| Crystal | E_g (eV) |
|---|---|
| Sr2Ni0.6Zn0.4TeO6 | 3.8 |
| BaZnBi₂ | 0 |
| YZnAsO | 1.9 |
| Zn₂In₂S₅ | 2.62 |